Values from experiment

[measured] Fe3Si (Fm-3m): Ferromagnetic Curie temperature of Fe2CoSi (one third of the Fe in Fe3Si replaced by Co), up from 832 K in Fe3Si: value = 1016 K
[measured] Fe5SiB2 (I4/mcm, polycrystal): Ferromagnetic Curie temperature of the isostructural end member Mn5SiB2 (Mn in place of all the Fe in Fe5SiB2): value = 406 K
[measured] Ga2O3 (R-3c, polycrystal): Lower of two spin-glass-like freezing temperatures (second splitting between zero-field-cooled and field-cooled magnetisation in 100 Oe) of corundum Ga2O3 with 20% of the Ga replaced by Fe3+: value = 7.2 K
[measured] Mn3Ge (P63/mmc, film, 44 nm): Curie temperature (onset of remanence; frustrated ferromagnetic order) of Mn3Ge grown in the cubic L12 (Pm-3m) structure instead of hexagonal P63/mmc; Mn-rich Mn3.2Ge epitaxial film (the hexagonal phase orders as a triangular antiferromagnet at about 365 K): value = 377 K
[measured] MnSe (Fm-3m, powder): Néel temperature (antiferromagnetic order, fcc type II) of rock-salt MnSe with 10% of the Se replaced by Te; it falls smoothly with more Te, to 118 K at 40%: value = 132 K
[measured] CrO2 (P42/mnm, powder): Ferromagnetic Curie temperature with V replacing 10% of the Cr (down from 396 K in undoped CrO2): value = 260 K
[measured] FeCo2Ge (Fm-3m, polycrystal): Ferromagnetic Curie temperature of Co2FeGe with 1 Co atom in 4 replaced by Mn (Co1.5Mn0.5FeGe); 981 K is listed without Mn: value = 918 K
[measured] TaSe2 (P63/mmc, 3-layer polytype): Charge-density-wave ordering temperature of TaSe2 in the 3R form (R3m), lower than the roughly 120 K measured the same way in the 2H form: value = 114 K
[measured] CrCl3 (R-3, 6-layer polytype, film, 1 layer): Curie temperature of monolayer CrCl3 (easy-plane ferromagnetic order with 2D-XY scaling), from the vanishing of the remanent magnetisation: value = 12.95 K
[measured] AlNi (Pm-3m, polycrystal): Néel temperature of the antiferromagnetic component of B2 NiAl with 40% of the Al replaced by Mn (a ferromagnetic component coexists): value = 181 K
[measured] MnCO3 (R-3c): Néel temperature of MnCO3: on cooling, the paramagnet orders antiferromagnetically (Mn spins in the basal plane, slightly canted), from the peak of the heat-capacity anomaly: value = 34.27 K
[measured] YB6 (Pm-3m): Superconducting ordering temperature of slightly boron-deficient YB6 of composition YB5.9; it rises with further boron deficiency, to 7.6 K at YB5.7: value = 6.6 K